mercury gallium selenide
Band gap: 1.95 eV

Bi₂TeSe₂
Band gap: 0.25 eV